Measured properties

[lab-measured] Cs2Li2GeO4 (P-1, powder): unit cell = b = 5.86 Å, c = 5.714 Å
[lab-measured] NaGaSe2O6 (Pnma, 173 K): unit cell = a = 12.454 Å, b = 5.297 Å, c = 7.804 Å, 12.87 Å³ per atom
[lab-measured] Ba3P6N8O6 (P-3, 297 K): unit cell = a = 7.402 Å, c = 6.314 Å, 13.03 Å³ per atom
[lab-measured] Ga3Co (P42/mnm): unit cell = a = 6.23 Å, c = 6.431 Å, 15.60 Å³ per atom
[lab-measured] Cs2Co3S4 (Ibam): unit cell = a = 5.712 Å, b = 11.231 Å, c = 13.879 Å, 24.73 Å³ per atom
[lab-measured] K5Bi4 (C2/m, 293 K): unit cell = a = 12.517 Å, b = 5.541 Å, c = 11.625 Å
[lab-measured] CoN (F-43m, film, 100 nm): unit cell = a = 4.3 Å
[lab-measured] K2P3 (Fmmm, 100 K): unit cell = a = 8.551 Å, b = 9.29 Å, c = 14.148 Å
[lab-measured] EuH6C6N4 (C2/c, 140 K): unit cell = 10.37 Å³ per atom
[lab-measured] KOH (P21/c, powder, 77 K): unit cell = c = 7.892 Å
[lab-measured] H6C5N3ClO (Pnma, 293 K): unit cell = a = 7.636 Å, b = 6.567 Å, c = 13.746 Å, 10.77 Å³ per atom
[lab-measured] Rb2Se (Fm-3m): unit cell = a = 8.01 Å
[lab-measured] H9C6S3I (P-1, 200 K): unit cell = 13.87 Å³ per atom
[lab-measured] KCr(SO4)2 (P-3, powder, 298 K): unit cell = a = 4.756 Å, c = 8.048 Å
[lab-measured] Dy2Ge2O7 (P41212, powder): unit cell = a = 6.853 Å
[lab-measured] C13H17N2 (P-1, 173 K): unit cell = 8.30 Å³ per atom